composition, source, value [cm-1/GPa]
"AlN (P63mc, wurtzite): A1(TO) linear coefficient, earlier experiment", experimental, 4.4
"GaCuO2 (R-3m, 3-layer polytype): Pressure coefficient dω/dP of the Raman-active Eg mode (368 cm-1 at ambient pressure) of delafossite CuGaO2; positive means the mode stiffens under compression", experimental, 2.78
"Te2Mo (P63/mmc): Pressure slope of the out-of-plane A1g Raman mode (about 174 cm-1 at ambient pressure) of bulk 2H-MoTe2, linear fit between about 16.5 and 29 GPa, not the initial slope; positive means the mode stiffens under compression", experimental, 1.7
"SnS2 (P-3m1, powder): Mean pressure slope of the A1g Raman mode of SnS2 (near 315 cm-1), fitted over 0.5 to 31.2 GPa of hydrostatic pressure; positive means the frequency rises with pressure", experimental, 3.25
"P (Cmce, few layer, 2 layers, black phosphorus structure, bilayer, 300 K): A1g (out-of-plane), initial linear slope up to 5 GPa", experimental, 1.47
"HfS3 (P21/m, monoclinic P2_1/m, 300 K): Ag mode at 74 cm-1", experimental, 1.94
"As (Cmce): Pressure slope of the Ag2 Raman mode of black arsenic (its highest Raman mode, 254.5 cm-1 at zero pressure), between 0.38 and 4.09 GPa at room temperature; positive means the frequency rises under compression. Gray arsenic coexists above 1.51 GPa", experimental, 2.44
"Li0.9Mg0.05NbO3 (R3c, doped, ferroelectric): E(TO7), uniaxial compression along z, X(YY)X geometry; positive = hardening under compression", experimental, 3.83
"AlN (P63mc, wurtzite): E1(TO), hydrostatic pressure", experimental, 5.33
"MgCO3 (R-3c, polycrystal, 300 K): Pressure slope of the Raman-active carbonate symmetric stretch (nu1, A1g, 1095 cm-1 at zero pressure) of magnesite under quasi-hydrostatic compression, not biaxial strain, in runs to 34 GPa; positive means the frequency rises with pressure (uncertainty 0.1)", experimental, 2.3
"InAs (P63mc, nanostructure): Linear rise of the zone-centre TO phonon frequency (215.8 cm-1 at zero pressure, not resolved from E2-high) of wurtzite InAs per GPa of hydrostatic pressure, up to about 11 GPa; positive means stiffening under compression", experimental, 3.75
"TiTe2 (P-3m1, powder, 1T, CdI2-type trigonal): Eg, linear slope from 0 to about 2 GPa", experimental, 3.07
"Zn0.84Fe0.16Se (F-43m, zinc-blende (B3), 298 K): Fe TO local mode, linear coefficient at zero pressure", experimental, 6.14
"GeO2 (P3221, powder): Pressure slope of the frequency of the 857 cm-1 E(TO) Raman mode of quartz-type GeO2 (zero = no shift detected under compression)", experimental, 0
"Al2O3 (R-3c, powder, corundum): Eg at 430.6 cm-1", experimental, 2.794
"CaCrO4 (I41/amd, powder, 295 K): Average pressure coefficient of the Raman frequency of the antisymmetric Cr-O stretching modes (nu3) of zircon-type CaCrO4 under hydrostatic compression (not biaxial strain) from 0 to 4.3 GPa at room temperature; positive means the frequency rises with pressure", experimental, 5.22